Some typical values of the gap are 0 eV for RuB2, 0 eV for LuRuB2, 0.3 eV for Al2Ru, 0 eV for Ru2Th, 0 eV for B4Ru4Sc and 3.7 eV for K2Zn3S4.